Ce₂C₃ is metallic, so its band gap is 0 eV.

CeIrGe₃ has a band gap of 0 eV. It is a metal.

What is the band gap of CeSn₃? It has none, as it is a metal.

CeCo₉Si₄ is a metal, with no band gap.

The band gap of CeAl₃ is 0 eV, as it is metallic.

CeRuSiH is a metal, with no band gap.

The band gap of CeIr₂ is 0 eV, as it is metallic.

What is the band gap of CeSi₂? It has none, as it is a metal.

CsCe₂CuSe₄ is characterized by a band gap of 1.55 eV.

Ce₂SiS₅ possesses a band gap of around 2.34 eV.